What is the bandgap of TaAl? It has none, as it is a metal.

SrAlSi has a bandgap of 0 eV. It is a metal.

CeAl2Ga2 is a metal, with no bandgap.

CdAlInS4 is characterized by a bandgap of about 3.2 eV.

Sr3AlSb3 and Li3AlP2 have bandgaps of 0.7 and 2.75 eV, respectively.

What is the bandgap of Th3Al2? It has none, as it is a metal.

UAu2Al has a bandgap of 0 eV. It is a metal.

The bandgap of UAlRh is 0 eV, as it is metallic.

How wide is the bandgap in BaAl2B2O7? It's 6.19 eV.